Values from experiment

| formula | unit cell, lab-measured |
|---|---|
| Cs2NaVCl6 (Fm-3m, 296 K) | a = 10.35 Å, 27.72 Å³ per atom |